Laboratory data

## Bi2O2Se (I4/mmm, in the basal plane)
Experimental results
static permittivity: 500

## Fe0.92O (Fm-3m, 295 K)
Experimental results
static permittivity: 22.6

## Ag3AsS3 (R3c, along c)
Experimental results
static permittivity: 22

## Ba3MnNb2O9 (P-3m1, polycrystal, 5 K)
Experimental results
static permittivity: 33.14

## TiNiO3 (R-3, powder)
Experimental results
static permittivity: 17.1

## C10H8 (P21/c, middle principal value, 295 K)
Experimental results
static permittivity: 2.87

## AgTa0.5Nb0.5O3 (Pbcm, 295 K)
Experimental results
static permittivity: 410

## InCuTe2 (I-42d, along c)
Experimental results
static permittivity: 10.5

## KI (Fm-3m, 4.2 K)
Experimental results
static permittivity: 4.68

## Sr5Ta2Nb2O15 (P-3m1)
Experimental results
static permittivity: 34.3

## Ca3TaGa3(SiO7)2 (P321, along c, 4.2 K)
Experimental results
static permittivity: 34.4

## BiMnO3 (C2/c, monoclinic distorted perovskite, 300 K)
Experimental results
static permittivity: 18.5

## TlCl (Pm-3m)
Experimental results
static permittivity: 31.9

## LiNbO3 (R3c, in the basal plane, 296 K)
Experimental results
static permittivity: 84.2

## Al0.79In0.21N (P63mc, along c)
Experimental results
static permittivity: 11.8

## CaMg(SiO3)2 (C2/c, along c)
Experimental results
static permittivity: 7.29

## Li2B4O7 (I41cd, along c)
Experimental results
static permittivity: 8.07

## Sc2FeS4 (Fd-3m, polycrystal)
Experimental results
static permittivity: 10

## Tb3Ga5O12 (Ia-3d)
Experimental results
static permittivity: 12.4

## SnS2 (P-3m1, along c)
Experimental results
static permittivity: 6.2

## LaGaO3 (Pnma, by microwave measurement, on a polycrystal)
Experimental results
static permittivity: 27

## PrScO3 (Pnma, film, along b)
Experimental results
static permittivity: 29

## Yb2Si2O7 (C2/m, polycrystal, 96% dense)
Experimental results
static permittivity: 7.57

## Mg0.84Cu0.16Al2O4 (Fd-3m)
Experimental results
static permittivity: 8.26